Values from experiment

When ZrGeO4 (I41/a, powder) is measured, the highest zone-centre phonon is 802 cm⁻¹.